Experimental results

formula	magnetic order (experimental)
NdSi2Rh2 (I4/mmm, of the Nd moments, with k = (0, 0, 1), at 4.2 K, by neutron diffraction, on a polycrystal, for Nd)	antiferromagnetic
AlPtU (P-62m, at 1.7 K, from the magnetisation, on a single crystal)	ferromagnetic
Dy5Pd2In4 (Pbam, at 1.5 K, by neutron diffraction, on a powder)	ferrimagnetic
SrCo2As2 (I4/mmm, down to 0.05 K, by nuclear magnetic resonance, on a single crystal)	none
PrCoO3 (Pnma, down to 12 K, by neutron diffraction, on a powder)	none
Mn2PtPd (P4/mmm, L1_0 (CuAu-I type), Pt/Pd disordered, cell setting, 296 K)	antiferromagnetic
HoTiGe (P4/nmm, by magnetisation measurements)	antiferromagnetic
Sr2MnClO3 (P4/nmm, by magnetic susceptibility)	antiferromagnetic
SrTcO3 (Pnma, in a G-type pattern, by neutron diffraction, on a powder)	antiferromagnetic
CoSn (P6/mmm, by magnetic susceptibility, on a single crystal)	none
SmRh6Ge4 (P-6m2, at 0.4 K, by magnetisation, on a single crystal)	ferromagnetic
PrSi (Pnma, at 2 K, by magnetisation, on a single crystal)	ferromagnetic
GdAgGe (P-62m, hexagonal ZrNiAl-type)	antiferromagnetic
PrNi5 (P6/mmm, a Van Vleck paramagnet)	none
MnH2Cl2O (Pnma, down to about 0.5 K, from the heat capacity)	antiferromagnetic
BaTiCu4P4O17 (P4212, with k = (0, 0, 1/2), at 1.5 K, by neutron diffraction, on a powder)	antiferromagnetic
Ti2Co (Fd-3m, by magnetisation measurements, on a single crystal)	none
EuH2 (Pnma, at low temperature)	ferromagnetic
BaMn2Ge2 (I4/mmm, with antiferromagnetic (001) planes of Mn, by neutron diffraction)	antiferromagnetic
Dy4Ga12Pd (Im-3m, by magnetic measurements, on a single crystal, at low temperature)	antiferromagnetic
TlFeSe2 (C2/m, collinear, by magnetic susceptibility, on a single crystal)	antiferromagnetic
Ag3Co2SbO6 (C2/m, powder, monoclinic honeycomb delafossite)	antiferromagnetic
Mg0.2Mn0.2Fe0.2Co0.2Ni0.2O (Fm-3m, rocksalt)	antiferromagnetic
DyCuSi (P63/mmc, by magnetisation measurements, at low temperature)	antiferromagnetic
TbNi2B2C (Immm, orthorhombic low-temperature magnetic phase)	antiferromagnetic
LaSrMnO4 (I4/mmm, layered K2NiF4 structure, tetragonal)	antiferromagnetic
Pr2Fe2Se2O3 (I4/mmm, of the Fe moments, in a 2k pattern, at 1.5 K, by neutron diffraction, on a powder, for Fe)	antiferromagnetic
AuSnTb (P63mc, with k = (1/2, 0, 0), at 1.6 K, by neutron diffraction and magnetometry)	antiferromagnetic
CeRu2Ge2 (I4/mmm, of the Ce moments, at 2 K, by magnetisation measurements, on a single crystal, for Ce)	ferromagnetic
NdMg2Cu9 (P63/mmc, of the Nd moments, by magnetisation and heat capacity, on a single crystal, at low temperature, for Nd)	antiferromagnetic
TiCo2Sn (Fm-3m, down to 5 K, by SQUID magnetometry, on a polycrystal)	ferromagnetic
PrMnSi2 (Cmcm, of the Pr moments, at 2 K, by neutron diffraction, on a powder, for Pr)	antiferromagnetic